AgAl0.2Ga0.8O2
Band gap: 2.31 eV

cadmium aluminum sulfide
Band gap: 4.2 eV

copper aluminum ditelluride (CuAlTe2)
Band gap: 2.06 eV

dialuminum triselenide (Al2Se3)
Band gap: 3.1 eV

VAl(TeO4)2
Band gap: 2.9 eV

Ga0.25Al0.75As
Band gap: 2.0 eV